Measured properties

Ba2Y(CuO2)3 (P4/mmm, at the planar Cu site, the largest, by zero-field NMR, for Cu) | experimental | hyperfine field 8 T
HoCrO3 (Pnma, at the holmium nuclei, from 0.1 to 30 K, from the nuclear specific heat, on a polycrystal, for Ho) | experimental | hyperfine field 600 T